{"formula": "BaYCo2O5 (P4/mmm, powder, 1173 K): Equilibrium oxygen content of YBaCo2O5 at 900 °C and log(pO2/atm) = -3.565, its low-pO2 stability limit. A value below 5 means oxygen vacancies in the O5 lattice (here 0.011 per formula unit, site not determined); further reduction decomposes the phase", "source": "measured", "value [O atoms per formula unit]": 4.989}